Table 2. Bandgap of some solids
Material	E_g (eV)
Y₃Ir	0
IrSiZr	0